The forbidden gap in Sr2Sb2Se3O2 amounts to 1.72 eV.

The forbidden gap in Sr2SnS3F2 amounts to about 3.06 eV.

SrSnP has no forbidden gap: it is a metal.

Sr2FeGe2S6O possesses a forbidden gap of about 2.24 eV.

Sr2SnS5 is a semiconductor. Its forbidden gap is 2.38 eV.

SrPt2 has no forbidden gap: it is a metal.